Experimental results

[measured] PtSe2 (P-3m1): Approximate pressure of an anomaly in the structural parameters, Raman shifts and low-temperature resistance of compressed PtSe2, tentatively assigned to a crossover from a quasi-2D layered lattice to a 3D network: value = 20 GPa
[measured] Fe (Im-3m, polycrystal): Pressure at which bcc iron begins to transform to hcp on compression at room temperature; the transformation is complete at 16.2 GPa (absolute pressure uncertain by about 1 GPa): value = 13.8 GPa
[measured] YbS (Fm-3m, rock salt, 295 K): semiconductor to metal transition, gap closing: value = 8 GPa
[measured] CaF2 (Pnma, 600 K): Pressure at which cubic fluorite CaF2 (Fm-3m) turns into the cotunnite phase (Pnma) on compression at 600 K, lower than the 9.6 GPa found at 300 K; Pnma is the high-pressure form: value = 7.8 GPa
[measured] P3N5 (Imm2, powder, 295 K): Zero-pressure bulk modulus K0 of gamma-P3N5, from the fall of cell volume under pressure at room temperature (equation-of-state fit with K0' fixed at 4): value = 130.27 GPa
[measured] Si (Cmcm, powder): Zero-pressure bulk modulus of silicon in the Cmcm open-framework Si24 structure, before any change of phase (absolute value at room temperature; diamond-cubic silicon has 97.9 GPa): value = 91 GPa
[measured] WSe2 (P-6m2, nanostructure, 1 layer, 295 K): Approximate hydrostatic pressure at which the conduction-band Λ valley of monolayer WSe2 crosses below the K valley, turning the gap from direct to indirect, at room temperature: value = 2.25 GPa
[measured] Gd (R-3m, monoclinic C2/m high-pressure phase): volume collapse (5%) to monoclinic C2/m: value = 59 GPa
[measured] BaClF (P4/nmm, powder): Zero-pressure linear modulus along c, -c dP/dc (positive: c shrinks under hydrostatic pressure), from a Murnaghan-type fit to room-temperature c(P) up to about 21 GPa: value = 139 GPa
[measured] NiO (Fm-3m, 297 K): Pressure at which the gap of NiO closes in an insulator-to-metal transition at room temperature, seen as a drop in resistance of about three orders of magnitude (compressed without a pressure medium, so not strictly hydrostatic): value = 240 GPa
[measured] TaTe2 (C2/m): Pressure, on compression, at which a diffraction peak of an unsolved high-pressure phase first appears in TaTe2; below about 21 GPa only the ambient C2/m phase is seen, and it persists beside the new phase to 40 GPa with no jump in lattice constants or volume: value = 21.3 GPa
[measured] SnSe (Cmcm, powder, 295 K): Hydrostatic pressure above which the Cmcm (Bbmm) structure of SnSe is stable at room temperature (critical pressure of the continuous transition from Pnma; at zero pressure Cmcm is stable only above 807 K): value = 10.5 GPa